Band gap
- BaCuTeF: 2.3 eV
- Cs2TeBr6: 2.2 eV
- Cs2TeBr4I2: 1.73 eV
- AgInTe2: 0.96 eV